The accepted value for the band gap of Bi5O7I is approximately 2.59 eV.

For niobium(V) iodide (NbI5), the band gap is about 1.0 eV.

Another example is BiBr0.5I0.5, with a band gap of approximately 0.1 eV.

$E_g$(sodium iodide) = 5.9 eV.

Hg3Te2I2 has a wider band gap (1.93 eV) than bismuth selenoiodide (1.32 eV).

Cs2NaScI6 has a wider band gap (3.1 eV) than cesium hexaiodoplatinate (Cs2PtI6) (1.3 eV).

The valence and conduction bands of elemental iodine (I) are separated by 1.3 eV.

With a band gap of around 1.02 eV, cesium hexaiodotitanate (Cs2TiI6) is a semiconductor.